V0.3333TiS2 is a metal, with no bandgap.

It takes approximately 2.34 eV to lift an electron across the bandgap of Eu₂MnGe₂S₆O.

With a bandgap of 0.93 eV, SnSe0.87S0.1I0.03 is a semiconductor.

The bandgap is 4.1 eV in aluminium sulphide, against 0.24 eV in plutonium monosulfide.

The bandgap in Re₆S₈Br₂ amounts to 1.7 eV.

ZnDy₂S₄ possesses a bandgap of approximately 3.1 eV.

Hg₃Bi₂S₂Cl₈ possesses a bandgap of about 3.26 eV.

Take the bandgap of Zn₂In₂S₅ to be 2.62 eV.

Another example is chromium sulfur bromide, with a bandgap of approximately 1.5 eV.